Some typical values of the bandgap are 3.76 eV for Sr2Ni0.8Zn0.2TeO6, 0.06 eV for silver telluride, 1.12 eV for In8S2.82Te12.18, 0.3 eV for Bi₂Te₂Se, 3.52 eV for Ba₂ZnTeO₆, 3.3 eV for rubidium telluride (Rb₂Te), 0.19 eV for Tl₄PbTe₃, 0.1 eV for cesium bismuth telluride, 4.1 eV for calcium telluride (CaTe) and 2.6 eV for Hg₃Te₂UCl₆.